La5Cu6O4S7 is a semiconductor. Its band gap is 2.0 eV. CaFeSeO (Pnma) has a band gap of 1.83 eV. BaAl2B2O7 is an insulator whose band gap is 6.19 eV. Consider YRuO3, which has a band gap of 0.07 eV.